$E_g$(Na2CaV4O12) = 2.92 eV.

The gap in sodium iodide amounts to 5.9 eV.

Consider sodium molybdate (Na2MoO4), which has a gap of about 4.57 eV.

NaLa(WO4)2 is characterized by a gap of 4.07 eV.

The gap in NaHfCuSe3 amounts to 1.3 eV.

The conduction band of sodium tetrathiovanadate lies about 2.1 eV above its valence band.